Q: What Néel temperature has been measured for CeIn3 (Pm-3m, from the magnetic susceptibility, on a single crystal)?
A: 10.2 K.

Q: What Néel temperature has been measured for Er2Be2GeO7 (P-421m, from the specific heat, on a polycrystal)?
A: 0.84 K.

Q: What Néel temperature has been measured for EuNi5P3 (Cmcm, of the Eu moments, for Eu)?
A: 7.5 K.

Q: What Néel temperature has been measured for Cd2O7Ru2 (Fd-3m, roughly, from the specific heat)?
A: 85 K.

Q: What Néel temperature has been measured for GdH2 (Fm-3m)?
A: 21 K.

Q: What Néel temperature has been measured for TbCuAs2 (P4/nmm, of the Tb moments, by neutron diffraction, on a polycrystal, for Tb)?
A: 9.44 K.

Task: give the experimental result for GdNbO4 (C2/c).
Answer: Néel temperature 1.67 K

Q: What Néel temperature has been measured for ZnCr2O4 (Fd-3m, together with a distortion of the cubic structure, from the heat capacity, on a single crystal)?
A: 12.5 K.

Task: give the experimental result for TbNbO4 (C2/c, from the magnetic susceptibility).
Answer: Néel temperature 1.82 K

Task: give the experimental result for Sr2FeClO3 (P4/nmm, roughly, by Mössbauer spectroscopy, on a powder).
Answer: Néel temperature 311 K

Task: give the experimental result for NdCo2Si2 (I4/mmm, of the Nd moments, by magnetic and neutron diffraction measurements, on a single crystal, for Nd).
Answer: Néel temperature 32 K

Task: give the experimental result for CeC2 (I4/mmm).
Answer: Néel temperature 30 K

Task: give the experimental result for FeS4V2 (C2/m, of the Fe moments, for Fe).
Answer: Néel temperature 131 K

Q: What Néel temperature has been measured for GdCuSi (P63/mmc)?
A: 14 K.

Task: give the experimental result for Fe3BO6 (Pnma).
Answer: Néel temperature 508 K

Q: What Néel temperature has been measured for MnGa2Se4 (I-4, from the peak in heat capacity, on a single crystal)?
A: 6.4 K.